| Compound | Band-gap energy (eV) |
|---|---|
| LiInO₂ | 4.0 |
| CsIn0.33W1.67O6 | 3.5 |
| YPtIn | 0 |
| PuPt₂In₇ | 0 |